Values from experiment

U2Mo (I4/mmm) was studied experimentally, and its unit cell equals a = 3.427 Å, c = 9.834 Å.
YC2 (I4/mmm) was studied experimentally, and its unit cell equals a = 3.661 Å, c = 6.173 Å.
Bi2Te2Se (R-3m, powder, rhombohedral tetradymite-type, hexagonal setting) was studied experimentally, and its unit cell equals c = 29.94 Å.
As measured, TaP (I41md, body-centred tetragonal, non-centrosymmetric, 300 K) is found to have a unit cell of a = 3.32 Å, c = 11.34 Å.